Values from experiment

- YbAgSn (P-6m2, polycrystal): unit cell (measured) a = 4.793 Å, c = 10.893 Å
- La3Li4Ge4 (Immm, 200 K): unit cell (measured) a = 4.512 Å, b = 6.933 Å, c = 15 Å
- UBe13 (Fm-3c, powder, NaZn13-type cubic, 7 K): unit cell (measured) a = 10.239 Å
- K4Fe3F12 (R-3m, 296 K): unit cell (measured) a = 5.765 Å, c = 28.086 Å, 14.18 Å³ per atom
- Fe2AlO4 (Fd-3m, powder): unit cell (measured) a = 8.31 Å
- C12H14N4O6Zn (P-1, 293 K): unit cell (measured) 9.92 Å³ per atom
- Cu2H4C4SI2N2 (P-1, 100 K): unit cell (measured) 14.97 Å³ per atom
- SmZnPO (R-3m): unit cell (measured) c = 30.749 Å
- LaFeO3 (Pnma): unit cell (measured) a = 5.563 Å, b = 7.843 Å, c = 5.552 Å, 12.11 Å³ per atom
- Ca3Tl2O6 (Pbam): unit cell (measured) a = 11.253 Å, b = 16.513 Å, c = 3.335 Å, 14.08 Å³ per atom
- NaAlSiO4 (P32, 300 K): unit cell (measured) a = 5.109 Å, c = 12.488 Å, 13.44 Å³ per atom
- Pd0.17NbSe2 (P63/mmc, 295 K): unit cell (measured) a = 3.461 Å, c = 12.7 Å
- Y5Si1.4Sb1.6 (P63/mcm): unit cell (measured) a = 8.612 Å, c = 6.322 Å
- BaCeSn2Se6 (Pmc21, 153 K): unit cell (measured) a = 4.191 Å, b = 20.749 Å, c = 12.406 Å, 26.97 Å³ per atom
- HoS (Fm-3m): unit cell (measured) a = 5.465 Å, 20.40 Å³ per atom
- CeBRh3 (Pm-3m): unit cell (measured) a = 4.176 Å, 14.56 Å³ per atom